| Compound | Gap (eV) |
|---|---|
| Tl₃Bi₃(PS₄)₄ | 1.88 |
| As0.7P0.3 | 0.28 |
| K₄GeP₄S₁₂ | 3.0 |
| protactinium metal | 0 |
| lead(II) sulfide (PbS) | 0.41 |
| Pb0.93Sn0.07Te | 0.16 |
| Sr1.31Pb0.69GeSe4 | 1.65 |
| Pb₉Sb₈S₂₁ | 1.5 |
| Pb₃Nb₂O₈ | 2.72 |
| PbBi₂O₆ | 1.92 |